According to lab measurements, RbAuBr4 (P21/c) has a formation enthalpy of -497.5 kJ/mol.
In the laboratory, Zr7Ni10 (Cmce) shows a formation enthalpy of -886.9 kJ/mol.
According to lab measurements, RbBr (Fm-3m, 298 K) has a formation enthalpy of -389.2 kJ/mol.
In the laboratory, Hg2Pt (P4/mmm) shows a formation enthalpy of -44.4 kJ/mol.
In the laboratory, Y5Mg24 (I-43m) shows a formation enthalpy of -176.9 kJ/mol.
In the laboratory, Ti3Cu4 (I4/mmm) shows a formation enthalpy of -68 kJ/mol.
In the laboratory, Ni2TiSn (Fm-3m, 298 K) shows a formation enthalpy of -187 kJ/mol.
According to lab measurements, Mn6N5.40 (I4/mmm) has a formation enthalpy of -430.8 kJ/mol.
According to lab measurements, UAl2 (Fd-3m, powder, 293 K) has a formation enthalpy of -93.29 kJ/mol.
In the laboratory, Ti2O3 (R-3c, 298 K) shows a formation enthalpy of -1521 kJ/mol.
According to lab measurements, NH4ClO4 (Pnma, powder, 298.15 K) has a formation enthalpy of -296 kJ/mol.
According to lab measurements, UN1.674 (Ia-3, 298.15 K) has a formation enthalpy of -391.4 kJ/mol.